Measured properties

Experiments find that Ge0.522Sn0.406Mn0.072Te (Fm-3m, cubic rock salt, 300 K) has a unit cell of a = 6.097 Å.

Experiments find that SrH12C4O10 (P-1, 298 K) has a unit cell of 9.45 Å³ per atom.

Experiments find that C8H8O4W (Aea2, 200 K) has a unit cell of a = 12.458 Å, b = 6.37 Å, c = 12.557 Å, 11.86 Å³ per atom.

Experiment gives UO2 (Fm-3m) a unit cell of a = 5.473 Å.

Experiments find that Pd0.845Zr0.155 (Fm-3m) has a unit cell of a = 3.946 Å.

Experiments find that CeB2C2 (P4/mbm, powder, tetragonal, 300 K) has a unit cell of a = 5.395 Å, c = 3.865 Å.

Experiment gives KOsO3 (Pm-3m, 300 K) a unit cell of a = 3.896 Å.

Experiment gives C3H3O7N6 (C2/c, 130 K) a unit cell of 11.24 Å³ per atom.